With a gap of about 4.25 eV, Pb₂MoO₅ is a wide-gap material.

For CsPbBr2.4Cl0.6, Eg = 2.41 eV.

What is the gap of Pb0.93Sn0.07Te? It is around 0.16 eV.

PbCl₂ (Eg = 4.88 eV) is a wide-gap material.

Another example is Pb₄(BO₃)₂SO₄, with a gap of 3.65 eV.

CsPb₂Cl₅ has a gap of 4.27 eV.

Pb₅S₂I₆ possesses a gap of 1.8 eV.

Pb₃Zr₅ is a metallic conductor, and has no gap.

Take the gap of Pb₃P₂S₈ to be 2.4 eV.

PbGd₂Te₄ has a 0.46 eV gap.